For CsNiCl3, $E_g$ = 3.51 eV.

The accepted value for the band gap of Cs3Bi2Br4.48Cl4.52 is 2.78 eV.